Consider Ga2Te3, which has a band gap of about 1.1 eV.

For Sb2Te3, E_g = 0.3 eV.

How wide is the band gap in Mo0.91W0.09Te2? It's around 0.98 eV.

Cd0.95Mn0.05Te has a band gap of 1.66 eV.